| Material | Band-gap energy (eV) |
|---|---|
| RbC₈ | 0 |
| RbBr | 7.4 |
| RbZn₂BBr₂O₃ | 5.79 |
| RbGaGeS₄ | 3.26 |
| RbIO₃ | 4.0 |
| RbSb | 0.88 |
| Rb₃Cu₈Se₆ | 0 |
| RbWTaO₆ | 3.8 |
| Rb₂Ba(MoO₄)₂ | 4.4 |
| RbGeBr₃ | 2.74 |